K2Ti6O13 is a wide-gap material. Its gap is 3.5 eV.

EuO's gap is approximately 1.12 eV.

It takes 4.6 eV to lift an electron across the gap of Nd2O3.

Gd2TiZnO6 is a wide-gap material. Its gap is 3.8 eV.

Another example is Sr2Ni0.2Zn0.8TeO6, with a gap of approximately 4.05 eV.

LiTa3(Bi2O7)2 is known to have a gap of 3.5 eV.